For Ge₅La, the bandgap is zero. The bandgap of LaS1.86Se0.14 is 2.5 eV. For AgLa₃GeS₇, $E_g$ = 2.5 eV. ZnLa₂Se₄'s bandgap is about 1.86 eV. LaFS0.51Se0.49 possesses a bandgap of 2.35 eV. CuLa₃GeS₇ ($E_g$ = 2.57 eV) is a semiconductor. La₄Ti₃O₁₂ is a wide-gap material with a bandgap of about 3.9 eV. La₄Se₃O₄ is a semiconductor with a bandgap of approximately 1.89 eV. The bandgap of La₂CoIrO₆ (0.26 eV) is narrower than that of La₂Se₃ (2.3 eV).